Consider Rb2CuCl2Br2, which has a forbidden gap of 1.88 eV.

Rb2AgPS4 ($E_g$ = 2.6 eV) is a semiconductor.